composition, source, unit cell
"MoTe2 (P21/m, 1T' monoclinic)", experimental, "a = 6.339 Å, b = 3.466 Å, c = 13.844 Å"
CuPtF6 (P-1), experimental, 12.28 Å³ per atom
CeAl3Pd2 (P6/mmm), experimental, "a = 5.452 Å, c = 4.213 Å, 18.08 Å³ per atom"
"NbAgSe2O7 (Cmcm, 295 K)", experimental, a = 10.813 Å
"Ba7SnB6O18 (R-3, 293 K)", experimental, "a = 13.088 Å, c = 9.592 Å, 14.82 Å³ per atom"
"Lu(OH)2Cl (P21/m, 140 K)", experimental, "a = 6.184 Å, b = 3.513 Å, c = 6.551 Å"
Ti0.902Zr0.114Al0.984 (P4/mmm), experimental, c = 4.086 Å
"Ba2ErCl7 (P21/c, 300 K)", experimental, 27.70 Å³ per atom
"MnNiGe (Pnma, powder, 100 K)", experimental, "a = 6.041 Å, b = 3.717 Å, c = 7.078 Å"
RbMnCuSe2 (I4/mmm), experimental, c = 14.169 Å
La2SeOF2 (R-3m), experimental, "a = 4.181 Å, c = 44.782 Å"
"MgSi7Ir3 (R-3c, 294 K)", experimental, "a = 7.523 Å, c = 19.959 Å, 14.82 Å³ per atom"
GdScS3 (Pnma), experimental, "a = 7.036 Å, b = 9.457 Å, c = 6.383 Å, 21.24 Å³ per atom"
Sr2FeMoO6 (I4/mmm), experimental, "a = 5.573 Å, c = 7.908 Å, 12.28 Å³ per atom"
Na2P2PdO7 (C2/c), experimental, 12.96 Å³ per atom
"NbFeGe (Ima2, powder)", experimental, a = 7.194 Å
NdVO3 (Pnma), experimental, a = 5.575 Å
Rb6(PS5)(P2S10) (P21/c), experimental, "a = 17.012 Å, b = 6.91 Å, c = 23.179 Å"
"CaPH5O6 (Cc, 4 K)", experimental, 9.34 Å³ per atom
"CuC6O5N8H10Cl2 (Cc, 293 K)", experimental, 11.09 Å³ per atom
"EuPd2Sb2 (P4/nmm, 295 K)", experimental, "a = 4.629 Å, c = 10.568 Å"
"H5RhC3NClO2 (P21/c, 293 K)", experimental, 13.70 Å³ per atom
"AsS (P21/c, 293 K)", experimental, 24.91 Å³ per atom
YGa2 (P6/mmm), experimental, "a = 4.217 Å, c = 4.111 Å, 21.10 Å³ per atom"